The conduction band of Cu0.8Ag0.2In5S8 lies around 1.34 eV above its valence band.

With a gap of 4.4 eV, CaS is a wide-gap material.